Measurements on K2SN2O5 (Pnma, 293 K) yield a unit cell of a = 9.951 Å, b = 8.072 Å, c = 7.075 Å, 14.21 Å³ per atom.

By experiment, one obtains for C10H7NS (P-1, 100 K) a unit cell of 11.19 Å³ per atom.

Measurements on RbP3PbO9 (P21/c) yield a unit cell of 15.05 Å³ per atom.

By experiment, one obtains for AgC3O2NH (P43, 293 K) a unit cell of a = 7.686 Å, c = 11.947 Å, 11.03 Å³ per atom.